Values from experiment

Co (P63/mmc, surface): surface energy of solid metal, experimental column | measured | value 2.22 J/m2